Table 6. Band gap of some solids
Material	Eg (eV)
strontium tantalum oxynitride	2.1
NiC₂(SN)₂	2.5
CaZn₂N₂	1.9
K₂HC₃N₃O₃	4.94
Ni(CN)₂	2.0
copper(I) azide	4.17
Mn₃As₂H₂₆S₈N₁₀	2.46
BaZrN₂	1.97
Nb₄N₃	0
Al₂₃O₂₇N₅	6.2